Table 8. Band gap of some solids
Material	Eg (eV)
BaTi(PO4)2	3.8
Y4Ti(SeO)4	0.32
Sr0.97La0.03TiO3	3.12
Ti70Nb30	0